The valence and conduction bands of sodium trioxovanadate(V) (NaVO3) are separated by 3.1 eV.

Lu0.5Tb0.5VO4 has a band gap of 3.0 eV.